It takes 1.9 eV to lift an electron across the bandgap of NdZnAsO.

MgGeO₃ is an insulator with a bandgap of about 5.68 eV.

ScV0.2P0.8O4 has a bandgap of 4.18 eV.

La₄Ge₃S₆O₆ is characterized by a bandgap of 3.67 eV.